Band gap
- CsZnPrTe3: 2.12 eV
- CsPb2Br5: 3.4 eV
- Cs2BiAgCl6: 2.77 eV
- CsTaGeS5: 1.99 eV
- Cs3Bi1.6Sb0.4Br9: 2.52 eV
- CsBiGeS4: 2.28 eV